| Compound | $E_g$ (eV) |
|---|---|
| ScCuCa0.03O2 | 3.9 |
| calcium metastannate | 4.4 |